PtGa2 has a band gap of 0 eV. It is a metal. GaAs0.4P0.6 has a wider band gap (2.1 eV) than TlGaSn2Se6 (1.86 eV). Cu0.635Ga0.62Ge0.375S2 is a semiconductor. Its band gap is 2.29 eV. The band gap of Cu0.88Ga0.815Ge0.17S2 is about 2.15 eV. In1.6Ga0.4HgSe4 is characterized by a band gap of 1.69 eV. GaNb4S8 is a narrow-gap material with a band gap of about 0.13 eV. For Zn0.9Ge0.9Ga0.2N2, the band gap is around 3.05 eV. Nickel gallium sulfide (NiGa2S4)'s band gap is 1.5 eV. YbGa5Co has no band gap: it is a metal.